compound & method & value [K] \\
\hline
BaTiO3 (R3m): Temperature at which rhombohedral ferroelectric order gives way to orthorhombic ferroelectric order on heating when 5% of the Ba is replaced by Pb (Ba0.95Pb0.05TiO3). Pb-free BaTiO3 in the same study transforms at 206 K, so Pb lowers the transition by about 40 K & experiment & 165 \\
Ni(HO)2 (P-3m1, nanostructure, 4 nm): Néel temperature of β-Ni(OH)2 nanosheets 4 nm thick and 17 nm wide (ferromagnetic (001) layers coupled antiferromagnetically), from the zero-field-cooled magnetisation peak in 100 Oe & experiment & 24 \\
ScFeGe (P-62m): Néel temperature below which paramagnetic ScFeGe orders as an incommensurate helimagnet, with wavevector (0 0 0.193) and Fe moments in the ab plane (neither ferromagnetic nor simply alternating from plane to plane) & experiment & 36 \\
Cr (Im-3m): Néel temperature (spin-density-wave antiferromagnetic order) of bulk Cr with 3.8 at.% Co; pure Cr orders at 311 K & experiment & 317 \\
CoBr2 (P-3m1): Néel temperature of bulk CoBr2, from the specific-heat anomaly in a 1 T in-plane field; the order is antiferromagnetic, with ferromagnetic Co planes alternating in sign along c & experiment & 18.4 \\
Sr(MnGe)2 (I4/mmm): Néel temperature of collinear G-type antiferromagnetic Mn order in CaMn2Ge2, the end member with all Sr replaced by Ca (x = 1) & experiment & 670 \\
SnTe (Fm-3m): Temperature of the polar (ferroelectric-type) transition from cubic to rhombohedral SnTe under a hydrostatic pressure of 6 kbar, in a crystal with 1.12e20 holes per cm3 & experiment & 89 \\
Mn3GaN (Pm-3m, powder): Neel temperature, below which cubic Mn3GaN goes from paramagnetic to noncollinear triangular (Gamma5g) antiferromagnetic order & experiment & 288 \\
EuO (Fm-3m, film, 10 nm): Ferromagnetic Curie temperature of a 10 nm (001) EuO film under +1.0% mean biaxial tensile strain (+0.4% and +1.5% along the two in-plane <110> axes), lowered from 69 K in a relaxed film & experiment & 64 \\
Zr(MnGe)6 (P6/mmm, powder): Néel temperature (antiferromagnetic order) of ZrMn6Ge4.8Ga1.2, with Ga in place of 1.2 of the 6 Ge atoms (640 K without Ga) & experiment & 520 \\
YCo4B (P6/mmm): Curie temperature of YCo4B, below which the Co moments order ferromagnetically (paramagnetic above) & experiment & 380 \\
TiAu (Pmma, polycrystal): Antiferromagnetic Néel temperature under 2.2 GPa of quasi-hydrostatic pressure, the lowest point of a diamond-anvil series to 26.7 GPa & experiment & 30.7 \\
CoSi (P213): Spin-glass freezing temperature (no long-range magnetic order) of Mn-rich B20 Co0.23Mn0.77Si, that is CoSi with 77% of the Co replaced by Mn, from the AC susceptibility peak at 10 Hz; pure CoSi is diamagnetic & experiment & 5.73 \\
La2CoMnO6 (P21/c, film, 26 nm): Ferromagnetic Curie temperature of a 26 nm thick epitaxial La2CoMnO6 film on SrTiO3(001), about the same as the ordered bulk & experiment & 230 \\
NiAs (P63/mmc, powder): Temperature of the nearly continuous displacive structural transition of NiAs, from the orthorhombic superstructure reported as Cmc21 (stable below) to the hexagonal P63/mmc NiAs type (stable above) & experiment & 335 \\
Nb4GaS8 (F-43m, powder): Highest superconducting transition temperature under pressure (from the resistance drop), reached at 26 GPa; the crystal is a Mott insulator at ambient pressure & experiment & 4 \\
EuS (Fm-3m, film): Ferromagnetic Curie temperature of a 203-monolayer EuS(111) layer strained biaxially in its plane (a trigonal distortion along [111], not a uniaxial stress), about 3 K below the 16.6 K of unstrained bulk EuS. The strain was not measured: the authors estimate 0.3% in-plane compression, and only tentatively ascribe the drop to the trigonal distortion & experiment & 13.6 \\
LaGaO3 (Pnma, powder): Temperature of the first-order orthorhombic (Pbnm, below) to rhombohedral (R-3c, above) transition of LaGaO3 with 15% of the Ga replaced by Al, lowered from about 430 K without Al (approximate; the paper's text and conclusions give 180 K, its abstract 165 K) & experiment & 180 \\
Tb (P63/mmc, film, 10 nm, (0001) face): Approximate Curie temperature (onset of ferromagnetic order, from the main, broad ac-susceptibility peak on cooling) of an as-grown 10 nm Tb(0001) film on W(110); annealing moves it lower & experiment & 229 \\
HfCo (Pm-3m, polycrystal): Reverse transformation finish temperature (Af) on heating, at which the orthorhombic martensite of HfCo with 40% of its Co replaced by Pd (Hf50Co30Pd20) has fully reverted to the cubic B2 structure & experiment & 373 \\
Fe (Im-3m): Ferromagnetic Curie temperature of disordered bcc (A2) iron with 5 at.% Al; it falls as Al is added & experiment & 1035 \\
NbB2 (P6/mmm, polycrystal): Superconducting transition temperature (resistive onset) of NbB2 with 75% of the Nb replaced by Mo; pure arc-melted NbB2 showed no superconductivity & experiment & 8.15 \\
LaFeAsO (P4/nmm): Antiferromagnetic Néel temperature (approximate) at 20 GPa, lowered gradually from about 140 K at ambient pressure & experiment & 50 \\
FeCo (Pm-3m, polycrystal): Ferromagnetic Curie temperature of B2 (CsCl-type) FeCo with half of the Fe atoms replaced by Al (CoFe0.5Al0.5, or B2-ordered Co2FeAl; 25 at.% Al); the temperature itself, not a shift & experiment & 1218 \\
BaCoO3 (P63/mmc): Magnetic blocking temperature (approximate; upper cusp of the zero-field-cooled magnetisation, assigned to superparamagnetic ferromagnetic clusters, not long-range order) of hexagonal BaCoO3 with 50% of the Ba replaced by Sr. Sr raises it: a lower cusp near 50 K is attributed to undoped BaCoO3 & experiment & 140 \\
InSb (F-43m, film): Ferromagnetic Curie temperature of InSb with 5% of the In replaced by Fe & experiment & 60 \\
Na2Mn3Cl8 (R-3m): Temperature of the lower of two low-temperature heat-capacity peaks, marking a second magnetic transition (kind of order not determined in this work; later neutron diffraction found a change between two incommensurate antiferromagnetic states) & experiment & 0.6 \\
LaGaO3 (Pnma, powder): Temperature of the first-order orthorhombic (Pbnm) to rhombohedral (R-3c) transition of LaGaO3 with no Al (0.25% Eu), the starting point of a series in which replacing Ga by Al lowers it & experiment & 430.1 \\
Zr(MnSn)6 (P6/mmm, powder): Néel temperature (antiferromagnetic order) of ZrMn6Sn5.6In0.4, with In in place of 6.7% of the Sn; 580 K without In & experiment & 551 \\
Fe3Si (Fm-3m, polycrystal): Ferromagnetic Curie temperature of Fe1.6Co1.4Si (46.7% of the Fe in Fe3Si replaced by Co) & experiment & 1059 \\
TiN (Fm-3m, film): Superconducting transition temperature of TiN with 45% of the Ti replaced by Nb, up from 4.2 K for pure TiN & experiment & 15.2 \\
MnNi (Pm-3m, polycrystal): Martensite start temperature, at which the cubic phase begins to turn into monoclinic 10M martensite on cooling, in slightly Ni-rich Ni51.3Mn33.2In15.5 (In on about 31% of the Mn sites of NiMn); down from 760 K at 5 at.% In & experiment & 304 \\